The bandgap of NiS is 0.15 eV. ZrNiSn has a 0.46 eV bandgap. What is the bandgap of NiAl? It has none, as it is a metal. The valence and conduction bands of NiNb2O6 are separated by approximately 2.2 eV.